The accepted value for the band gap of Ba1.8H2.6I is approximately 3.1 eV. It takes 3.9 eV to lift an electron across the band gap of C14H10. What is the band gap of C7H8N2O2? It is approximately 2.49 eV. With a band gap of approximately 1.85 eV, europium(II) hydride is a semiconductor.